Mg2P0.72Ir5B2 (P4/mbm) | experimental | unit cell a = 9.29 Å, c = 2.9 Å
La3MnGaSe7 (P63, 293 K) | experimental | unit cell a = 10.59 Å, c = 6.35 Å, 25.7 Å³ per atom
PdRh (Fm-3m) | experimental | unit cell a = 3.85 Å
Bi2Te3 (R-3m) | experimental | unit cell a = 4.37 Å, c = 30.42 Å, 33.5 Å³ per atom
NaCaPO4 (Pna21) | experimental | unit cell a = 20.4 Å, b = 9.16 Å, c = 5.41 Å, 12.0 Å³ per atom
Sr2Cr2AsO3 (P4/nmm, powder, Sr2GaO3CuS-type tetragonal, 300 K) | experimental | unit cell a = 3.91 Å, c = 16.05 Å
Sc0.6Nb0.4Fe2 (P63/mmc, 300 K) | experimental | unit cell a = 4.92 Å, c = 8.03 Å
KInSn2S6 (R-3m, layered SnS2-derived, trigonal, hexagonal setting, 293 K) | experimental | unit cell a = 3.69 Å
CsTmCdTe3 (Cmcm, 293 K) | experimental | unit cell a = 4.46 Å, b = 16.82 Å, c = 11.7 Å, 36.5 Å³ per atom
HCCl3 (Pnma, 120 K) | experimental | unit cell a = 7.44 Å, b = 9.46 Å, c = 5.8 Å, 20.4 Å³ per atom
Nb2As0.6S0.4C (P63/mmc, 293 K) | experimental | unit cell a = 3.32 Å, c = 11.75 Å
Er2TiAl3 (R-3m, powder, 295 K) | experimental | unit cell a = 5.63 Å
PbO (P4/nmm, 300 K) | experimental | unit cell a = 3.98 Å, c = 5.03 Å, 19.9 Å³ per atom
LiPF6 (R-3) | experimental | unit cell a = 4.93 Å, c = 12.66 Å
Ni3H20C16O18 (C2/m, 243 K) | experimental | unit cell 11.1 Å³ per atom
Gd3Co0.95Ni1.05 (C2/m) | experimental | unit cell a = 13.4 Å, b = 3.8 Å, c = 9.53 Å
Zr(MoO4)2 (Pmn21, powder, 295 K) | experimental | unit cell a = 5.88 Å, b = 7.32 Å, c = 9.14 Å
CuC5ON3H5I (C2/c, 100 K) | experimental | unit cell 12.5 Å³ per atom
V4O7 (P-1) | experimental | unit cell b = 6.78 Å
Ni0.5Co1.5ScSbO6 (R3, 100 K) | experimental | unit cell a = 5.21 Å, c = 14.01 Å
Mn2.938Fe0.062O4 (I41/amd, 10 K) | experimental | unit cell a = 5.75 Å, c = 9.37 Å
AgHgSI0.75Br0.25 (Pmma, 293 K) | experimental | unit cell a = 9.93 Å
BaMnPF (P4/nmm, powder) | experimental | unit cell c = 9.5 Å
H4PbC3BrO2 (P41212, 296 K) | experimental | unit cell a = 8.99 Å, c = 14.35 Å, 13.2 Å³ per atom